The band-gap energy is 1.24 eV for TaCuS₃ and 2.2 eV for La₅Ti₂AgS₅O₇.